Some typical values of the band gap are 0 eV for AuSn, 3.33 eV for Cs2SnBr4.25Cl1.75, 0.59 eV for Ge0.914Sn0.086 and 1.8 eV for K3AgSn3Se8.